Li₂SnS₃ is known to have a band gap of around 2.38 eV.

LiTaO₃ is a wide-gap material whose band gap is approximately 4.7 eV.

Li₃InP₂ exhibits a band gap of approximately 1.99 eV.

With a band gap of 3.64 eV, Li₂La₂Ti₃O₁₀ is a wide-gap material.